Experiments find that Zn0.75Mn2.25O4 (I41/amd, 300 K) has a unit cell of a = 5.72 Å, c = 9.286 Å.
Experiment gives Ti0.98Gd0.02O2 (I41/amd, nanostructure) a unit cell of a = 3.795 Å, c = 9.478 Å.
Experiment gives Ca2BN2F (Pnma) a unit cell of c = 9.966 Å.
Experiments find that YbCu4.77Al7.23 (I4/mmm, 298 K) has a unit cell of a = 8.721 Å, c = 5.118 Å.
Experiments find that Cd0.95Ni0.05O (Fm-3m, film) has a unit cell of a = 4.681 Å.
Experiments find that CsUGaP2O10 (P-1, 193 K) has a unit cell of 17.00 Å³ per atom.
Experiments find that YTe (Fm-3m) has a unit cell of a = 6.093 Å.
Experiments find that Zr0.49Hf0.51NiSn (F-43m) has a unit cell of a = 6.101 Å.